The gap is 0 eV for Nb4NiSi and 3.89 eV for Li0.062Ni0.938O.